Reported measurements

composition, source, elastic constant C35 [GPa]
CsP(HO2)2 (P21/m), experimental, 7.5